The forbidden gap of CsPb2Cl1.77Br3.23 is approximately 3.91 eV.

Eg(Pb2V2Se2O11) = 2.39 eV.